It takes 1.63 eV to lift an electron across the band gap of Ba(CuSe)₂.

Consider BaGa₄Se₇, which has a band gap of approximately 2.64 eV.

Cu₂MnSnSe₄ exhibits a band gap of about 0.88 eV.

For SnS1.4Se0.6, $E_g$ = 1.65 eV.

K₂Zn₃Se₄ exhibits a band gap of approximately 3.0 eV.

$E_g$(LaS1.86Se0.14) = 2.5 eV.